For CeCo2Si2, the energy gap is zero.

CeFe2Al10 has an energy gap of 0.06 eV.

Ce2Ni3Si5 is metallic, so its energy gap is 0 eV.

Ce4Se3O4 is known to have an energy gap of 1.69 eV.